Silver gallium selenide exhibits a band gap of 1.8 eV.

What is the band gap of HfV2Ga4? It has none, as it is a metal.

What is the band gap of Nb5GaSn2? It has none, as it is a metal.

The band gap of KGaGeSe4 is 2.32 eV.